Laboratory data

According to lab measurements, La3InFeS7 (P63, 173 K) has a unit cell of a = 10.128 Å, c = 6.286 Å, 23.27 Å³ per atom.

According to lab measurements, Sr3GaSb3 (P21/c) has a unit cell of 33.64 Å³ per atom.

In the laboratory, ThAu2 (P6/mmm) shows a unit cell of a = 4.74 Å, c = 3.402 Å, 22.06 Å³ per atom.

According to lab measurements, C18H12CrF6 (P-1, 293 K) has a unit cell of 10.78 Å³ per atom.

According to lab measurements, H19C6BrN4 (P21/c, 100 K) has a unit cell of 8.65 Å³ per atom.

In the laboratory, CaTaO2N (Pnma) shows a unit cell of a = 5.619 Å, b = 7.893 Å, c = 5.549 Å.

In the laboratory, Mn2.69Fe0.62Ge (P63/mmc) shows a unit cell of a = 5.294 Å, c = 4.281 Å.

In the laboratory, K2ReH9 (P-62m, powder) shows a unit cell of a = 9.585 Å, c = 5.532 Å.

According to lab measurements, NaAuCl4 (P21/c) has a unit cell of 26.29 Å³ per atom.

According to lab measurements, DyHSe (P-6m2) has a unit cell of a = 3.835 Å.

In the laboratory, UReC2 (Pnma) shows a unit cell of a = 5.544 Å, b = 3.229 Å, c = 10.742 Å.

According to lab measurements, AlAsO4 (P3221, 293 K) has a unit cell of a = 5.027 Å, c = 11.213 Å.